K₂PdCl₄ is a semiconductor. Its band gap is 1.83 eV. KBiP₂S₆ (E_g = 2.3 eV) is a semiconductor. KPb₂Cl₅ exhibits a band gap of 4.79 eV. K₂TeI₆ has a 1.38 eV band gap.